How wide is the band gap in dicesium telluride? It's around 3.3 eV. The conduction band of zinc telluride (ZnTe) lies about 2.26 eV above its valence band. Take the band gap of NaSbTe₂ to be approximately 0.47 eV. How wide is the band gap in Cd0.277Hg0.723Te? It's 0.2 eV.